Values from experiment

By experiment, one obtains for LaNi0.5Ti0.5O3 (Pnma) a unit cell of a = 5.533 Å, b = 7.834 Å, c = 5.54 Å.
By experiment, one obtains for FeS (P-62c) a unit cell of a = 5.968 Å, c = 11.74 Å, 15.09 Å³ per atom.
By experiment, one obtains for Tb2MnNiO6 (P21/c, powder, 295 K) a unit cell of a = 5.271 Å.
By experiment, one obtains for Ca(AuO2)2 (I41/a) a unit cell of a = 5.987 Å, c = 10.043 Å.
Measurements on Na5LuW4O16 (I41/a) yield a unit cell of a = 11.387 Å, c = 11.282 Å, 14.07 Å³ per atom.
Measurements on PrCd3P3 (P63/mmc) yield a unit cell of a = 4.265 Å, c = 20.897 Å, 23.51 Å³ per atom.
Measurements on BaNdSn2S6 (Pmc21, 153 K) yield a unit cell of a = 4.01 Å, b = 19.761 Å, c = 11.841 Å, 23.46 Å³ per atom.
Measurements on EuRhGe3 (I4mm, powder, tetragonal BaNiSn3-type) yield a unit cell of a = 4.407 Å, c = 10.068 Å.
Measurements on DyZn5 (P6/mmm) yield a unit cell of a = 5.411 Å, c = 4.199 Å, 17.75 Å³ per atom.
By experiment, one obtains for H13C4SN3O3 (P21/c, 150 K) a unit cell of 8.67 Å³ per atom.
By experiment, one obtains for MoH12C4Cl4O2 (C2/c, 100 K) a unit cell of 11.58 Å³ per atom.
Measurements on YbZn (Pm-3m) yield a unit cell of a = 3.629 Å, 23.90 Å³ per atom.